Table 5. Energy gap of some solids
Material	E_g (eV)
CsSmGeSe₄	2.2
GeS0.79Se0.21	1.49
Sr₂InO₃CuSe	1.88
Mo₄Ru₂Se₈	1.3